The energy gap is 1.17 eV for CdSnP2, 1.45 eV for Cu2CdGeS0.8Se3.2, 3.5 eV for CdI2, 1.3 eV for LiCdP, 1.39 eV for CdTl2SnSe4, 2.2 eV for AgCdAsS3, 2.5 eV for Li2CdGeSe4, 0.84 eV for CdO, 2.82 eV for Cd0.45Mg0.55Se and 0.73 eV for LaCd3P3.